Reported measurements

## Sr0.91Yb0.075Er0.015F2.09 (Fm-3m, doped, fluorite)
Measured results
unit cell: a = 5.74 Å

## HgI (I4/mmm, 150 K)
Measured results
unit cell: a = 4.9 Å, c = 11.65 Å

## BaSnF4 (P4/nmm, powder)
Measured results
unit cell: a = 4.35 Å, c = 11.25 Å

## Co0.5Mn0.5Fe2O4 (Fd-3m)
Measured results
unit cell: a = 8.39 Å